| Crystal | Eg (eV) |
|---|---|
| Cu0.8Ag0.2In5S8 | 1.34 |
| YCuTe2 | 0.6 |
| Sr2InO3CuS | 2.29 |
| CuLa3GeSe7 | 2.0 |
| Cu4SnS4 | 0.92 |
| Li3CuO3 | 0.88 |